{"formula": "Fe(SbS2)2 (Pnma): Axial modulus K0 for shortening of the 11.42 A axis (a in both Pnam and Pnma) under hydrostatic pressure, 0 to 8.05 GPa; volume-like Birch-Murnaghan convention, so linear compressibility is 1/(3 K0); K' = 6.23", "source": "experimental", "value [GPa]": 34.9}
{"formula": "Ag2S (P21/c, powder, monoclinic phase III to orthorhombic Pnma phase IV): phase III (P21/n) to phase IV (Pnma), on compression", "source": "experimental", "value [GPa]": 28}
{"formula": "Dy (P63/mmc, 295 K): Pressure at which Dy, hcp at ambient pressure, completes its change from the intermediate dhcp form to the distorted-fcc structure (indexed here as hR24, R-3m, which is not the Sm-type), on compression at room temperature", "source": "experimental", "value [GPa]": 43}
{"formula": "CaTe (Fm-3m): Pressure at which rock-salt CaTe, on static compression, first transforms to an intermediate state (possibly a mixture of NaCl-type and MnP-type phases); reversible with small hysteresis", "source": "experimental", "value [GPa]": 25}